Bandgap
- KCdCO3F: 5.11 eV
- RbBe2BO3F2: 8.18 eV